| Compound | $E_g$ (eV) |
|---|---|
| Zn0.9Mn0.1Ga2Se4 | 2.34 |
| Nb5GaSn2 | 0 |
| Y3GaO6 | 5.49 |
| AgGaS2 | 2.7 |
| Ga0.51In0.49P | 1.9 |
| NiGa2S4 | 1.5 |
| LiBa2GaS4 | 3.54 |
| TiGa3 | 0 |
| Ga0.4In1.6Se3 | 2.04 |
| GaInO3 | 3.3 |